Some typical values of the band-gap energy are 4.2 eV for Na2SnO3 and 2.07 eV for HoFeO3.